Table 9. Bandgap of some solids
Material	Eg (eV)
RbGaGeS4	3.26
Gd2S3	2.55
Cs2ZnGe3S8	3.32
NaIn5S8	2.4
LaErS3	1.6
CdIn2S4	2.28